It takes around 1.3 eV to lift an electron across the energy gap of Cu(NCS)₂. For CoNb₃S₆, the energy gap is zero. How wide is the energy gap in Sr₂SiS₄? It's 4.35 eV. E_g(Yb₂S₃) = 2.38 eV.